Reported measurements

CoSb3 (Im-3, nanostructure) | measured | unit cell a = 9.044 Å